It takes about 2.05 eV to lift an electron across the gap of RbZnAgS₂.

Consider Pb₁₀Ag₃Sb₁₁S₂₈, which has a gap of approximately 1.39 eV.

AgTe₃ has a gap of 0 eV. It is a metal.

CsAgSe₄ exhibits a gap of 1.63 eV.